Sr5Ta4O15 is a wide-gap material with a band gap of approximately 4.75 eV. The valence and conduction bands of TaFeSb are separated by 0.53 eV. RbLaTa2O7 has a 3.88 eV band gap. TaS3 is a narrow-gap material whose band gap is 0.14 eV.